Cu2.06Zn1.02Ge0.57Si0.41Se4
Energy gap: 1.54 eV

PbTe0.65Se0.35
Energy gap: 0.3 eV

TaAgSe2O7
Energy gap: 3.55 eV

stannic selenide (SnSe2)
Energy gap: 1.0 eV

triiron tetraselenide
Energy gap: 0 eV

Na0.35K0.65AsSe2
Energy gap: 2.01 eV